The valence and conduction bands of arsenious sulfide (As₂S₃) are separated by 2.5 eV. What is the gap of As₄U₃? It has none, as it is a metal. How wide is the gap in zinc monoarsenide (ZnAs)? It's approximately 0.9 eV. It takes 1.65 eV to lift an electron across the gap of GaP0.2As0.8.